The band gap of rubidium lanthanum tantalate (RbLaTa₂O₇) is approximately 3.88 eV. RbNdTa₂O₇ has a 4.54 eV band gap.